Task: give the experimental result for HgTe (F-43m, film, 100 K).
Answer: electron mass 0.03 m_e